NdVO4 (zircon) (E_g = 3.72 eV) is a wide-gap material. How wide is the band gap in BiNiO3? It's approximately 1.1 eV. La2MoO6 possesses a band gap of 3.65 eV. What is the band gap of RbTiPO5? It is 3.35 eV. NdO has no band gap: it is a metal. Y2Ti2O5S2's band gap is 1.9 eV.